## CdS (P63mc, film): Position of the (002) X-ray peak (Cu Kα1) of hexagonal CdS films with 15% of Cd replaced by Fe, up from 26.56° at 5% Fe; a higher angle means a shorter c axis
Experimental results
value: 26.62 degrees 2-theta

## CdS (P63mc, film): Position of the (002) X-ray peak (Cu Kα1) of hexagonal CdS films with 10% of Cd replaced by Fe, up from 26.56° at 5% Fe; a higher angle means a shorter c axis
Experimental results
value: 26.58 degrees 2-theta

## NiO (Fm-3m, nanostructure): Shift of the (111) and (200) X-ray diffraction peaks of NiO on doping with Cr at a nominal Cr:Ni molar ratio of 5:100, relative to undoped NiO; positive means a shift to higher angle, so the lattice contracts slightly
Experimental results
value: 0.06 degrees 2-theta